For SrPdGe3, the band gap is zero. It takes around 3.9 eV to lift an electron across the band gap of strontium yttrium niobate. Another example is Sr2GeSe4, with a band gap of approximately 2.0 eV. Strontium magnesium molybdenum oxide has a band gap of 2.7 eV. The band gap of SrMnGe2O6 is 3.39 eV. SrGeOS2 has a band gap of 3.9 eV. Take the band gap of BaSrTa2(NO2)2 to be 1.95 eV. What is the band gap of Sr2ZnGe2OS6? It is about 3.3 eV. SrCdGeS4 has a 2.6 eV band gap. The valence and conduction bands of SrAlSiH are separated by 0.63 eV.